$E_g$(AgAl0.2Ga0.8O2) = 2.31 eV.

The conduction band of CoTeO₄ lies 2.42 eV above its valence band.

The accepted value for the band gap of Pu₂TeO₂ is 0.65 eV.

MnV₂O₆ is a semiconductor. Its band gap is around 1.31 eV.